Band gap
- Bi4Cl3IO4: 2.24 eV
- bismuthyl iodide (BiOI): 1.79 eV